Band-gap energy
- Ba3In2O5Cu2S0.5Se1.5: 1.44 eV
- BiCu: 0 eV
- LaCuOTe: 2.31 eV
- Ba3Sc1.5In0.5O5Cu2S2: 2.8 eV